| Material | Band gap (eV) |
|---|---|
| LuC2 | 0 |
| La2C2I2 | 0 |
| H4Pb3C4Br4O4 | 3.71 |
| Gd2CCl2 | 0.39 |
| RbCdCO3F | 5.35 |
| C4H4N6O5 | 2.45 |